Bandgap
- CeNbO4: 3.25 eV
- NiNb3S6: 0 eV
- MgNb2O6: 4.2 eV
- Nb3Cl8: 1.12 eV
- NbBr5: 2.0 eV
- Na2Nb4O11: 3.6 eV
- Nb0.78Ta0.22CuO3: 1.97 eV
- IrNb: 0 eV
- CsCa2Nb3O10: 3.65 eV
- Nb6Sn5: 0 eV